Forbidden gap
- Sn(IO3)4: 3.96 eV
- Sn4As3: 0 eV